{"formula": "Al0.995Fe0.005HO2 (Pnma)", "source": "measured", "elastic constant C55 [GPa]": 115.7}
{"formula": "NaAlSi3O8 (P-1)", "source": "measured", "elastic constant C55 [GPa]": 26.9}
{"formula": "In4Se3 (Pnnm)", "source": "measured", "elastic constant C55 [GPa]": 26.6}
{"formula": "Mn2SiO4 (Pnma, 295 K)", "source": "measured", "elastic constant C55 [GPa]": 56.7}
{"formula": "KNO3 (Pnma)", "source": "measured", "elastic constant C55 [GPa]": 6.8}